Reported measurements

[measured] Na0.996Ca0.003Mn1.029Fe0.005Al0.007Ti0.003Mg0.001Si1.965O6 (C2/c, at 589 nm, least principal value): refractive index = 1.8
[measured] BeAlSiO5H (P21/c, at 589 nm, least principal value): refractive index = 1.7
[measured] Tl3AsS4 (Pnma, at 1553 nm, greatest principal value): refractive index = 2.6
[measured] MoSe2 (P63/mmc, at 1550 nm, layered, uniaxial, in the basal plane): refractive index = 4.2